For Nb2Be17, the band gap is zero.

The conduction band of niobium(V) chloride lies 2.7 eV above its valence band.

Bismuth titanium niobate is characterized by a band gap of 3.1 eV.

Another example is Na0.5Bi2.5Nb2O9, with a band gap of 3.46 eV.

Niobium tetratelluride (NbTe4) is a metal, with no band gap.

Nb3Ag has no band gap: it is a metal.

For strontium niobium oxynitride, the band gap is 1.8 eV.

Eg(magnesium metaniobate) = 4.2 eV.

GeNb2 is metallic, so its band gap is 0 eV.

Silver niobate (AgNbO3) possesses a band gap of around 2.8 eV.